For Y₂O₃, E_g = 5.6 eV. YB₂Ru₃ has a band gap of 0 eV. It is a metal. Y₃Si₅N₉O (E_g = 4.0 eV) is a wide-gap material. What is the band gap of Y₂Cl₃? It is 1.14 eV. Ge₂Y has no band gap: it is a metal. Y₂Ni₇ is a metal, with no band gap. LaY is a metallic conductor, and has no band gap. YRh₃B is a metal (E_g = 0 eV). YMg₂Cu₉ has no band gap: it is a metal. Y₃GaO₆ has a 5.49 eV band gap.